Table 1. Band gap of some solids
Material	E_g (eV)
ThPt2B2C	0
CePtIn	0
cesium hexaiodoplatinate(IV)	1.3
platinum monosulfide	0.64
CePt2Si2	0
LaPt2	0